Another example is CrSi₂, with an energy gap of around 0.35 eV.

CrSBr is a semiconductor with an energy gap of 1.5 eV.

TbCrO₃ is a wide-gap material whose energy gap is about 3.27 eV.

Cr₂B is a metal, with no energy gap.

For Cr₅Si₃, the energy gap is zero.

SrCrO₄ exhibits an energy gap of 2.44 eV.

CrTaO₄ (Eg = 2.82 eV) is a semiconductor.

How wide is the energy gap in PrCrO₃? It's 3.2 eV.

The energy gap of CrSiTe₃ is around 0.4 eV.

The energy gap of Cr₃Si is 0 eV, as it is metallic.